For Sr₂CeIrO₆, the bandgap is 0.3 eV. ZrIrSb is characterized by a bandgap of 1.9 eV. EuIr₂ has no bandgap: it is a metal. Consider CuIr₂S₄, which has a bandgap of 0.15 eV. What is the bandgap of Ir₂Sc? It has none, as it is a metal. For IrAs₂, E_g = 1.0 eV.